Ti0.995V0.005O2's gap is 3.21 eV. How wide is the gap in SrLa4Ti4O15? It's about 3.82 eV. KCdCO3F is known to have a gap of approximately 5.11 eV. The gap in Bi2O2(BO2(OH)) amounts to 2.85 eV. Eg(Lu3NbO7) = 3.8 eV. Yttrium aluminium garnet's gap is approximately 6.5 eV.